Values from experiment

As measured, EuO (Fm-3m, film, 170 nm, (001) face, for Eu) is found to have an ordered moment of 6.6 μB.
As measured, La2MgIrO6 (P21/c, powder, for Ir) is found to have an ordered moment of 0.6 μB.
As measured, NdGaO3 (Pnma, powder, for Nd) is found to have an ordered moment of 1.1 μB.
UPtAl (P-62m, for U, 2 K) was studied experimentally, and its ordered moment equals 1.16 μB.
RuP3SiO11 (R-3c, powder, trigonal honeycomb framework, for Ru, 0.08 K) was studied experimentally, and its ordered moment equals 0.35 μB.
Co3Sn1.56In0.44S2 (R-3m, rhombohedral shandite, for Co, 10 K) was studied experimentally, and its ordered moment equals 0.15 μB.
As measured, V2Ni3O8 (Cmce, for Ni, 0.1 K) is found to have an ordered moment of 2.28 μB.
FePd (Fm-3m, for Pd) was studied experimentally, and its ordered moment equals 0.42 μB.
As measured, HoIn3 (Pm-3m, for Ho) is found to have an ordered moment of 9 μB.
PrNi2B2C (I4/mmm, at a low temperature, by neutron diffraction, on a polycrystal, for Pr) was studied experimentally, and its ordered moment equals 0.81 μB.
As measured, CeNiSnH (Pnma, powder, orthorhombic TiNiSi-type, for Ce) is found to have an ordered moment of 1.37 μB.
As measured, BaYMn2O5 (P4/nmm, powder, for Mn) is found to have an ordered moment of 3.91 μB.
As measured, CuCr2O4 (Fddd, powder, for Cu, 11 K) is found to have an ordered moment of 0.87 μB.
GdNi2 (Fd-3m, Laves phase, for Ni) was studied experimentally, and its ordered moment equals 0.14 μB.
LaPr3(CoP)8 (I4/mmm, for Pr, 4 K) was studied experimentally, and its ordered moment equals 2.47 μB.
Fe3Ge (Pm-3m, for Fe) was studied experimentally, and its ordered moment equals 2.2 μB.